The forbidden gap is 0.3 eV for PbTe0.65Se0.35 and 0.18 eV for tin(II) telluride (SnTe).